The band gap of LuC2 is 0 eV, as it is metallic.

The band gap of LuRh5 is 0 eV, as it is metallic.

The band gap of Cs2NaLu0.995Ce0.005Br6 is 6.46 eV.

Os2Lu has no band gap: it is a metal.

Li2IrO3 is known to have a band gap of about 0.34 eV.

Li3AlP2's band gap is around 2.75 eV.

The band gap of LiRh is 0 eV, as it is metallic.

With a band gap of about 3.0 eV, Cu0.11Li0.89GaO2 is a semiconductor.

Li2MgGeO4 ($E_g$ = 5.47 eV) is an insulator.

The band gap in K0.8Ti1.73Li0.27O4 amounts to around 3.79 eV.